MnTe and YbMnO3 have band gaps of 1.3 and 1.35 eV, respectively.